LaNiAl has no forbidden gap: it is a metal. LaNi12B6 has no forbidden gap: it is a metal. LaScO3 ($E_g$ = 6.0 eV) is an insulator. LaAl3Au is a metal ($E_g$ = 0 eV).